Some typical values of the band-gap energy are 0 eV for YbZnSn and 0 eV for Yb.